SrRu4Sb12
Band-gap energy: 0 eV

Sr3.00N0.92O0.060Sb1.00
Band-gap energy: 1.15 eV

PrOs4Sb12
Band-gap energy: 0 eV

MnSb2S4
Band-gap energy: 1.0 eV

Sr2GaSbO6
Band-gap energy: 3.83 eV

Ga0.878In0.122As0.113Sb0.887
Band-gap energy: 0.58 eV

Pb10Ag3Sb11S28
Band-gap energy: 1.39 eV

SbSn
Band-gap energy: 0 eV

SbSeI
Band-gap energy: 1.7 eV

BaRu4Sb12
Band-gap energy: 0 eV